Values from experiment

compound	electron affinity (measured) [eV]
BiSeI (Pnma, film)	4.1
CdSe (P63mc)	4.9